Band gap
- lanthanum sulfide (La2S3): 2.8 eV
- LaCoAsO: 0 eV
- Li0.031Ni0.969O: 3.84 eV
- LiCu3TiS4: 2.23 eV
- lithium indium ditelluride (LiInTe2): 1.5 eV
- Li2CoSn3S8: 1.36 eV